Experiment gives TiO2 (P42/mnm, rutile) a unit cell of a = 4.59 Å, c = 2.96 Å.
Experiment gives Ba3Sn2O7 (I4/mmm, powder) a unit cell of a = 4.13 Å, c = 21.46 Å.